[measured] TbP (Fm-3m, powder, for Tb): ordered moment = 6.2 μB
[measured] LaMn2Ge2 (I4/mmm, for Mn, 2 K): ordered moment = 3 μB
[measured] YCrO3 (Pnma, powder, orthorhombic perovskite, for Cr, 12 K): ordered moment = 2.45 μB
[measured] CeZn (Pm-3m, for Ce, 8 K): ordered moment = 1.91 μB
[measured] DyMn2Ge2 (I4/mmm, for Mn): ordered moment = 2.3 μB
[measured] DyFe6Ge6 (Cmcm, powder, for Dy, 2 K): ordered moment = 6.99 μB
[measured] Co3Sn2S2 (R-3m, powder, rhombohedral shandite-type kagome, for Co, 2 K): ordered moment = 0.269 μB
[measured] MnC2(SN)2 (C2/m, at 1.5 K, by neutron diffraction, on a powder, for Mn): ordered moment = 4.02 μB
[measured] Ca2MnO4 (I41/acd, powder, for Mn, 1.5 K): ordered moment = 2.6 μB
[measured] CoTeMoO6 (P21212, powder, for Co, 2 K): ordered moment = 3.59 μB
[measured] CoPt (P4/mmm, powder, for Co): ordered moment = 1.7 μB
[measured] LiVCuO4 (Imma, by neutron diffraction, on a single crystal, for Cu): ordered moment = 0.31 μB